Laboratory data

By experiment, one obtains for CoH16C6N2Cl4 (C2/c, 293 K) a unit cell of 10.96 Å³ per atom.

Measurements on NbH13C6S3F6 (P21/c, 120 K) yield a unit cell of 11.09 Å³ per atom.

Measurements on H6C3NO2 (P-1, 120 K) yield a unit cell of 8.17 Å³ per atom.

By experiment, one obtains for NaMgSb (P4/nmm) a unit cell of a = 4.653 Å, c = 7.64 Å, 27.57 Å³ per atom.